Another example is CdSe0.4Te0.6, with a forbidden gap of approximately 1.4 eV. Pb7Bi4Se13 is a narrow-gap material with a forbidden gap of 0.29 eV. NaK3Sn3Se8 exhibits a forbidden gap of approximately 2.2 eV. Sr2InO3CuSe's forbidden gap is about 1.88 eV. How wide is the forbidden gap in Cu2ZnSn0.8Si0.2Se4? It's 1.3 eV. The forbidden gap of Ga2SeTe2 is 1.27 eV.